Cr₇C₃
Energy gap: 0 eV

Rb₂PdC₂
Energy gap: 2.77 eV